Ba3Fe2O5Cu2S2
Energy gap: 1.03 eV

CuBaSiTe3
Energy gap: 1.65 eV

BaTiS3
Energy gap: 0.3 eV

BaSr2Sc2Cu2S2O5
Energy gap: 3.21 eV

Li2BaGeS4
Energy gap: 3.66 eV

Ba2As2Se5
Energy gap: 1.45 eV